{"formula": "SnO2 (P42/mnm): Hydrostatic pressure derivative of the elastic constant C66, dC66/dP, from data up to 1 GPa (positive: stiffens under compression)", "source": "measured", "value [GPa/GPa]": 3.15}
{"formula": "Mg2SiO4 (Pnma): Slope dG/dP of forsterite's isotropic shear modulus (81.6 GPa at zero pressure) with hydrostatic pressure, linear fit to 16 GPa at room temperature; positive means stiffening", "source": "measured", "value [GPa/GPa]": 1.4}
{"formula": "Hf (P63/mmc, 295 K): Pressure derivative dB/dP of the isothermal bulk modulus of hcp Hf at zero pressure and room temperature (B0 = 116.74 GPa), from a third-order Birch-Murnaghan fit to measured pressure-volume data of the hcp phase, which is stable to about 50 GPa (positive = stiffens under pressure)", "source": "measured", "value [GPa/GPa]": 3.0423}
{"formula": "Al4C3 (R-3m, powder, 295 K): Pressure derivative of the bulk modulus, dB/dP at zero pressure (positive: stiffens under compression), from a Birch fit with B0 = 130(5) GPa to room-temperature volumes under quasi-hydrostatic pressure up to 6 GPa", "source": "measured", "value [GPa/GPa]": 4.6}
{"formula": "SnO2 (P42/mnm): Hydrostatic pressure derivative of the elastic constant C13, dC13/dP, from data up to 1 GPa (positive: stiffens under compression)", "source": "measured", "value [GPa/GPa]": 4.51}
{"formula": "SnO2 (P42/mnm): Hydrostatic pressure derivative of the elastic constant C11, dC11/dP at zero pressure, from data up to 14.6 GPa (positive: stiffens under compression)", "source": "measured", "value [GPa/GPa]": 2.94}